## NiS (P63/mmc): Solubility limit of Se replacing S in NiAs-type NiS1-ySey; below this limit both hexagonal lattice constants a and c grow as y rises
Lab-measured results
value: 0.2 Se fraction y on the S site